Eg(CdAg2(PS3)2) = 2.49 eV.

Zn0.1Cd0.9Te0.1S0.9 possesses a band gap of 2.16 eV.

Hg0.8Cd0.2Te is a narrow-gap material with a band gap of 0.17 eV.

The conduction band of CdYb2S4 lies 2.5 eV above its valence band.